compound, source, unit cell
"Dy2Ni2Al (Immm, polycrystal)", lab-measured, a = 4.17 Å
EuNi5 (P6/mmm), lab-measured, "a = 4.905 Å, c = 3.948 Å, 13.71 Å³ per atom"
"C14H13Si (P-1, 296 K)", lab-measured, 11.02 Å³ per atom
LiYb8Ge13 (P21/c), lab-measured, 20.79 Å³ per atom
La(In2Ni)3 (Pmmn), lab-measured, "a = 4.388 Å, b = 7.574 Å, c = 12.11 Å"
PrMn2Si2 (I4/mmm), lab-measured, a = 4.029 Å
"BaAl4Se7 (Pc, 93 K)", lab-measured, 25.32 Å³ per atom
"Ce(SiPd)2 (I4/mmm, powder, 4.2 K)", lab-measured, "a = 4.221 Å, c = 9.896 Å"